Ca₂MgSi₂O₇
Band gap: 7.0 eV

Ca6As1.01Sb0.99N2
Band gap: 1.5 eV

Ca₂SnO₄
Band gap: 5.05 eV

CaCl₂
Band gap: 10.5 eV

Li₃CaMnN₃
Band gap: 1.19 eV

Ba0.928Ca0.072Si2
Band gap: 1.17 eV

La₂CaB₁₀O₁₉
Band gap: 8.3 eV

Ca₅C₆₀
Band gap: 0 eV

Ca₂Cu₆P₅
Band gap: 0 eV

CaC₆
Band gap: 0 eV